- C4HCl2KO4 (P1, 30 K): unit cell (experimental) 14.24 Å³ per atom
- Nb0.95Ta0.912Ti1.114V1.024O0.021 (Im-3m): unit cell (experimental) a = 3.239 Å